The conduction band of Cu₃O₄V lies 1.17 eV above its valence band. V₃O₅ has a bandgap of around 0.62 eV. Another example is VOCl, with a bandgap of 2.0 eV. LaVSb₃ has no bandgap: it is a metal. $E_g$(Ba₃(VO₄)₂) = 3.8 eV. What is the bandgap of V₅Ge₃? It has none, as it is a metal. V₂O₃ is a semiconductor. Its bandgap is 0.6 eV. The bandgap of Lu0.5Er0.5VO4 is approximately 3.68 eV. The bandgap in CeV₂BiO₈ amounts to 1.69 eV. For Mg₂YVO₆, $E_g$ = 2.9 eV.